CoU₆ has a forbidden gap of 0 eV. It is a metal.

Take the forbidden gap of U₃Ni₃Sb₄ to be 0.27 eV.

What is the forbidden gap of InRh₂U₂? It has none, as it is a metal.

What is the forbidden gap of U₃F₁₂(H₂O)? It is 3.8 eV.